| Crystal | Band gap (eV) |
|---|---|
| argon | 14.2 |
| Pb9As4S15 | 1.6 |
| silicon arsenide (SiAs) | 1.45 |
| zinc monoarsenide (ZnAs) | 0.9 |